Laboratory data

TaNO (P21/c, powder): Unit-cell volume reached at full replacement of Ta by Zr (x = 1, ZrO2) in the baddeleyite-type series ZrxTa1-xO1+xN1-x, where O replaces N for charge balance; the volume rises linearly with x from 127.8 Å^3 in undoped TaON (x = 0) | experimental | value 140.9 A^3